LiAlSe2 is known to have a band gap of 3.6 eV. The band gap of Li2IrO3 is 0.34 eV.